Energy gap
- CuY₃GeS₇: 2.12 eV
- C₁₆H₂₄Br₂Cl₂CuN₂: 2.09 eV
- RbCu₂VS₄: 1.45 eV
- NaZrCuSe₃: 1.0 eV